Measured properties

composition & method & value [K/GPa] \\
\hline
Mg (P63/mmc): Initial slope dTm/dP of the melting temperature of Mg at zero pressure (positive: the melting point rises with pressure) & experiment & 60 \\
Li2IrO3 (C2/m): Slope of the Néel temperature (incommensurate spiral antiferromagnetic order, 15 K at ambient pressure) with hydrostatic, not uniaxial, pressure up to about 1.7 GPa; positive means compression raises it & experiment & 1.5 \\
HfV2O7 (Pa-3, powder): Approximate rise, per GPa of hydrostatic compression, of the order-disorder transition temperatures between the low-temperature superstructure and the high-temperature negative-thermal-expansion phase (positive means pressure raises them) & experiment & 700 \\
Fe (Fm-3m, powder): Rise with pressure of the hcp (epsilon) to fcc (gamma) transition temperature of iron, from the bcc-hcp-fcc triple point at 8.0 GPa and 680 K to about 20 GPa; fcc is stable on the hot side & experiment & 36 \\